FeSn (P6/mmm, 473 K): Solid solubility limit of Sb in FeSn: the greatest Sb content that the FeSn phase dissolves in the 200 degC isothermal section of the Fe-Sn-Sb system (a solubility, not an energy) by measurement -> value 10 at.% Sb